Ge₁₀Ir₄Y₅ is a metallic conductor, and has no band gap.

What is the band gap of KLaGeS₄? It is 3.4 eV.

For Pb0.6Ge0.4Se, the band gap is 0.4 eV.

CuAlGeSe₄ is a semiconductor. Its band gap is around 2.25 eV.

The band gap of BaGeOS₂ is around 4.43 eV.

With a band gap of about 1.16 eV, GeSe is a semiconductor.

GeIrLa has no band gap: it is a metal.

LaPd₂Ge₂ is a metallic conductor, and has no band gap.

Ge₃Rh₅ is a metal (Eg = 0 eV).

ZnGeN₂ possesses a band gap of around 3.3 eV.